Experiments find that GaAs0.66Sb0.34 (F-43m, nanostructure, zinc blende, micro-photoluminescence, 300 K) has a band gap of 0.9 eV. Experiments find that GdMnO3 (Pnma, UV-visible absorption) has a band gap of 1.2 eV.